PdPAs is known to have a band gap of approximately 0.45 eV. With a band gap of 0.28 eV, As0.7P0.3 is a narrow-gap material.